Values from experiment

In the laboratory, BaYb2CoO5 (Pnma) shows a unit cell of a = 12.175 Å, b = 5.659 Å, c = 6.999 Å, 13.40 Å³ per atom. According to lab measurements, MgH4Cl2O2 (C2/m, powder) has a unit cell of a = 7.389 Å, b = 8.55 Å, c = 3.649 Å. According to lab measurements, LaCu4P3 (P4/nmm, 90 K) has a unit cell of a = 5.788 Å, c = 7.353 Å, 15.40 Å³ per atom. According to lab measurements, TaCl3 (Fd-3m) has a unit cell of a = 19.92 Å, 41.17 Å³ per atom. According to lab measurements, Li2S (Fm-3m) has a unit cell of a = 5.716 Å. In the laboratory, Nb0.95Ni0.05B2 (P6/mmm) shows a unit cell of a = 3.096 Å, c = 3.227 Å. In the laboratory, Sb2H5C2SO6 (P21/c, 273 K) shows a unit cell of 11.49 Å³ per atom. According to lab measurements, SrSnO3 (Pnma) has a unit cell of a = 5.707 Å, b = 8.064 Å, c = 5.707 Å, 13.13 Å³ per atom.